The conduction band of Ba2As2S4.8Se0.2 lies 1.92 eV above its valence band. CsCu₅Se₃ is a semiconductor. Its band gap is 1.4 eV.